Some typical values of the band-gap energy are 2.4 eV for SnI2, 1.79 eV for CsI3, 0.2 eV for BiI0.3Br0.7, 1.38 eV for Cs2SnI5.28Cl0.72, 1.38 eV for K2TeI6, 4.2 eV for LuI3, 2.04 eV for Cs3Sb2I9, 2.8 eV for TlI, 1.91 eV for C8H22N2OBi2I8 and 2.04 eV for Tl6SI4.